LaPd2As2 has no forbidden gap: it is a metal.

It takes 0.9 eV to lift an electron across the forbidden gap of Ga0.6In0.4As.

The forbidden gap in As0.19P0.81 amounts to 0.2 eV.

The forbidden gap in Mn3As2H26S8N10 amounts to approximately 2.46 eV.